Some typical values of the bandgap are 3.3 eV for CsSn2Br5, 0.86 eV for SnS0.1Se0.9, 3.0 eV for cadmium metastannate (CdSnO3) and 0 eV for Sn (white).